Laboratory data

Q: What Vickers hardness has been measured for EuB6 (Pm-3m, load 0.98 N)?
A: 26 GPa.

Task: give the experimental result for Ta3B4 (Immm, load 0.49 N).
Answer: Vickers hardness 33 GPa